Another example is CaB6, with a band gap of about 1.0 eV.

Ca2Si exhibits a band gap of 0.9 eV.

RbCaF3 is an insulator whose band gap is approximately 10.9 eV.

The band gap of Ca3N2 is about 1.55 eV.

CaI2 has a band gap of around 6.0 eV.

Ca3Ir4Ge4 is a metal (E_g = 0 eV).